Some typical values of the band gap are 4.9 eV for BaZr0.9999Bi0.0001O3, 0.3 eV for Eu(MgBi)2, 4.43 eV for BiB2O4F and 1.88 eV for Tl3Bi3(PS4)4.